Measured properties

LiAl (Fd-3m, powder): Slope da/dz of the cubic lattice constant with the Zn fraction z on the Al sites in Li(Al1-zZnz), from a linear fit across the whole LiAl-LiZn solid solution (negative: the cell shrinks as Zn replaces Al) by measurement -> value -0.147 Å per unit z